Mo6S3Br6 possesses a bandgap of 1.64 eV. Nickel cobalt sulfide (NiCo2S4) is metallic, so its bandgap is 0 eV. The bandgap of germanium(II) sulfide (GeS) (1.65 eV) is narrower than that of BaSF (2.7 eV).